| Crystal | $E_g$ (eV) |
|---|---|
| Mo₆S₆Br₂ | 0 |
| Cs₂AgSbBr₆ | 1.64 |
| RbGeBr₃ | 2.74 |
| Nb₃Br₈ | 0.37 |